Measured properties

compound	unit cell (measured)
Zr2ON2 (Ia-3, powder, 298 K)	a = 10.139 Å
AsClOF8 (Pna21, 100 K)	a = 14.686 Å, b = 5.207 Å, c = 8.107 Å, 14.09 Å³ per atom
HgCl (I4/mmm)	a = 4.479 Å, c = 10.905 Å, 27.35 Å³ per atom
BH4NF4 (Pnma)	a = 9.077 Å, b = 5.679 Å, c = 7.279 Å, 9.38 Å³ per atom
NiBr2 (R-3m)	a = 3.723 Å, c = 18.34 Å, 24.46 Å³ per atom
CaMgC2O6 (R-3)	a = 4.808 Å, c = 16.022 Å, 10.69 Å³ per atom
TlCoCl3 (P63/mmc, powder)	a = 6.907 Å, c = 5.981 Å
BaZrS3 (Pnma, powder, distorted perovskite, Pnma setting)	a = 7.061 Å, b = 9.977 Å
CrNbO4 (P42/mnm)	a = 4.648 Å
C3HCl2 (P21/c, 90 K)	15.68 Å³ per atom
RbPr2CuS4 (Cmcm, 293 K)	c = 14.031 Å
WB2 (P63/mmc, powder, 300 K)	a = 2.981 Å
RbHS2O7 (P21/c)	a = 7.245 Å, b = 10.732 Å, c = 8.52 Å
Mn2.9Ni0.1In (P-43m, cubic gamma-brass structure, 300 K)	a = 9.399 Å
MnC6S2NO5F6 (Pnma)	a = 12.035 Å, b = 10.231 Å, c = 10.431 Å, 15.29 Å³ per atom
TlNiO3 (P21/c)	10.66 Å³ per atom
Sr3EuRhO6 (R-3c, powder)	a = 9.784 Å, c = 11.442 Å
NbPtSi (Pnma, powder)	a = 6.411 Å, b = 3.817 Å, c = 7.356 Å
LaNi0.45Co0.05Ti0.5O3 (Pnma)	a = 5.528 Å, b = 7.825 Å, c = 5.538 Å
Cs2AgSbBr6 (Fm-3m)	a = 11.158 Å
CsCoPO4 (P21/c)	16.73 Å³ per atom
ScPtSn (P-62c, polycrystal)	a = 7.392 Å, c = 7.274 Å
H7C6NO2 (P-1, 153 K)	9.00 Å³ per atom
InN0.8Ni3 (Pm-3m)	a = 3.844 Å